Laboratory data

| formula | value [% Cu], experimental |
|---|---|
| Cr (Im-3m, film): Approximate Cu content up to which Cr keeps its bcc lattice as Cu substitutes for Cr in metastable sputtered films; the lattice grows more disordered as Cu is added and turns fcc above this content (not an equilibrium solubility) | 71 |